Values from experiment

| formula | value [1e-3 emu/g], experimental |
|---|---|
| CaSnO3 (Pnma, nanostructure, 295 K): Weak ferromagnetic magnetisation per gram at room temperature of nanocrystalline CaSnO3 doped with 3% Bi (undoped powder is mainly diamagnetic with a weak ferromagnetic part); the authors ascribe it to F-centre (oxygen-vacancy) exchange, so it is not a moment of the Bi atom itself, and the abstract does not say which site Bi occupies | 2.6 |